The forbidden gap of Ag6Ge10P12 (0.76 eV) is narrower than that of germanium arsenide (0.8 eV). TaGeSi is metallic, so its forbidden gap is 0 eV. With a forbidden gap of 1.71 eV, Y6Ge2.5S14 is a semiconductor. Germanium diarsenide (GeAs2) is a semiconductor. Its forbidden gap is 1.06 eV. For SrCdGeS4, the forbidden gap is about 2.6 eV.